{"formula": "Ni3P4H48N2O30 (C2/m, 296 K)", "source": "lab-measured", "unit cell": "8.5 Å³ per atom"}
{"formula": "Cu4Bi5S10 (C2/m)", "source": "lab-measured", "unit cell": "22.2 Å³ per atom"}
{"formula": "Fe1.91P0.0539O3 (R-3c)", "source": "lab-measured", "unit cell": "a = 5.03 Å, c = 13.76 Å"}
{"formula": "La3CoGaS7 (P63, powder)", "source": "lab-measured", "unit cell": "a = 10.14 Å"}
{"formula": "C8H12PtS4 (P-1, 100 K)", "source": "lab-measured", "unit cell": "11.5 Å³ per atom"}
{"formula": "Y4CdPd (F-43m, powder)", "source": "lab-measured", "unit cell": "a = 13.74 Å"}
{"formula": "Sc2CrC3 (Pbam)", "source": "lab-measured", "unit cell": "a = 5.81 Å, b = 14.11 Å, c = 3.27 Å, 11.2 Å³ per atom"}
{"formula": "Sr2N (R-3m)", "source": "lab-measured", "unit cell": "a = 3.85 Å"}
{"formula": "Ba2CaReO6 (I4/m, powder, 20 K)", "source": "lab-measured", "unit cell": "a = 5.9 Å, c = 8.38 Å"}
{"formula": "ZnSnP2 (F-43m)", "source": "lab-measured", "unit cell": "a = 5.65 Å"}
{"formula": "LuCu4Au (F-43m, polycrystal, 295 K)", "source": "lab-measured", "unit cell": "a = 7.05 Å"}
{"formula": "LuTlCu4 (F-43m)", "source": "lab-measured", "unit cell": "a = 7.12 Å"}
{"formula": "Tl2TeI6 (P21/c, powder)", "source": "lab-measured", "unit cell": "a = 7.76 Å, b = 8.17 Å, c = 13.76 Å"}
{"formula": "BaLaFeCuO5.49 (P4/mmm)", "source": "lab-measured", "unit cell": "a = 3.92 Å, c = 7.87 Å"}
{"formula": "BaLa2ZnO5 (I4/mcm, powder, tetragonal)", "source": "lab-measured", "unit cell": "a = 6.91 Å, c = 11.6 Å"}
{"formula": "MnFeH4O2F5 (Imma)", "source": "lab-measured", "unit cell": "a = 7.56 Å, b = 10.9 Å, c = 6.73 Å, 10.7 Å³ per atom"}
{"formula": "AlN0.978O0.022 (P63mc)", "source": "lab-measured", "unit cell": "a = 3.11 Å"}
{"formula": "Nb6Zr (Im-3m)", "source": "lab-measured", "unit cell": "a = 3.35 Å"}
{"formula": "Na2Mg(CO3)2 (R-3, powder, 298 K)", "source": "lab-measured", "unit cell": "a = 4.94 Å, c = 16.39 Å"}
{"formula": "GaN (P63mc, nanostructure)", "source": "lab-measured", "unit cell": "a = 3.19 Å, c = 5.19 Å"}
{"formula": "Si (Fd-3m, 298 K)", "source": "lab-measured", "unit cell": "a = 5.43 Å, 20.0 Å³ per atom"}
{"formula": "KAu4In6 (P-6m2, 293 K)", "source": "lab-measured", "unit cell": "c = 4.44 Å"}
{"formula": "Zr0.8868Sc0.1132O1.9434 (P42/nmc, nanostructure)", "source": "lab-measured", "unit cell": "c = 5.1 Å"}
{"formula": "TiAgF6 (P-1)", "source": "lab-measured", "unit cell": "14.1 Å³ per atom"}